The band gap of Cs₂Sn₂S₆ (2.44 eV) is narrower than that of BiSnSbO₆ (2.83 eV).

Take the band gap of Ba₈Sn₄S₁₅ to be 2.31 eV.

What is the band gap of TlGaSnSe₄? It is around 1.95 eV.

How wide is the band gap in ZnSnO₃? It's approximately 3.5 eV.

Sn2SbS1.5Se0.5I3 is a semiconductor. Its band gap is about 1.55 eV.

The conduction band of ZnCu1.6Ag0.4SnSe4 lies 0.95 eV above its valence band.

Another example is SnPbO₃, with a band gap of 2.8 eV.

Tl0.8In0.8Sn0.2Se2 is known to have a band gap of 1.79 eV.

Sn (white) is metallic, so its band gap is 0 eV.